{"formula": "Y2O3 (Ia-3, with the zero-point motion left in, extrapolated to 0 K, from enthalpies of formation and atomisation)", "source": "experimental", "cohesive energy [eV per atom]": 7.21}
{"formula": "Rh (Fm-3m, with the zero-point energy taken out)", "source": "experimental", "cohesive energy [eV per atom]": 5.78}
{"formula": "Ir (Fm-3m, with the zero-point energy taken out)", "source": "experimental", "cohesive energy [eV per atom]": 6.96}